Table 1. Bandgap of some solids
Material	$E_g$ (eV)
NdVO₄ (zircon)	3.72
Li0.016Ni0.984O	3.85
YVO₃	1.7
NaBiMoWO₈	3.24
CoGa₂O₄	3.55
Ba₃Ge₂O₄Te₃	2.08
K₄Ce₂Ta₁₀O₃₀	2.3
Sn₃PO₅F	3.62
Gd₂FeSbO₇	2.15
Cd₂BiVO₆	2.78